With an energy gap of about 2.24 eV, PbTa2V2O11 is a semiconductor. CoTa2 has an energy gap of 0 eV. It is a metal. K3Ta2S11 has an energy gap of about 2.21 eV. Take the energy gap of LaMg0.6667Ta0.3333O3 to be about 4.6 eV.